SrFe4As12 has no bandgap: it is a metal. The valence and conduction bands of CaAs3 are separated by 0.17 eV. What is the bandgap of As3Pd5? It has none, as it is a metal. AsRh is metallic, so its bandgap is 0 eV. CuPbAsS3 has a 1.33 eV bandgap. The bandgap of ytterbium monoarsenide is 0 eV, as it is metallic.